Table 2. Band gap of some solids
Material	$E_g$ (eV)
LaNiO₃	0
TmNiSb	0.26